Zn0.07Cd0.93S
Band gap: 2.5 eV

Mn0.47Zn0.53SiN2
Band gap: 3.8 eV

ZnMn2O4
Band gap: 1.7 eV

Cd0.9Zn0.1Te
Band gap: 1.57 eV

ZnGa2GeN4
Band gap: 3.02 eV

ZnSe0.91Te0.09
Band gap: 2.42 eV

Zn3(PS4)2
Band gap: 3.3 eV

Li2ZnSnS4
Band gap: 2.87 eV

Co0.6Zn0.4Fe2O4
Band gap: 1.32 eV

CsZnDyTe3
Band gap: 2.12 eV